Q: What band gap has been measured for Al0.56In0.03Ga0.41N (P63mc, room-temperature ellipsometry, in the basal plane)?
A: 4.56 eV.

Task: give the experimental result for ZnSnAs2 (I-42d).
Answer: band gap 0.75 eV